Sr2SnS5 is a semiconductor. Its forbidden gap is 2.38 eV. Pb0.97Sn0.03Se is a narrow-gap material with a forbidden gap of approximately 0.24 eV. E_g(Ag2SnSe3) = 0.81 eV. USn3 is metallic, so its forbidden gap is 0 eV. For Ag2BaSnSe4, E_g = 1.42 eV. What is the forbidden gap of TlSn2I5? It is approximately 2.14 eV.